Pb5(VO4)3Cl
Forbidden gap: 2.99 eV

lead(II) chloride
Forbidden gap: 4.88 eV

Cs3Sb0.48Bi1.52Cl9
Forbidden gap: 2.88 eV

Cs2AgTlCl6
Forbidden gap: 1.96 eV

cesium nonachlorodibismuthate
Forbidden gap: 3.28 eV

cesium magnesium chloride
Forbidden gap: 8.5 eV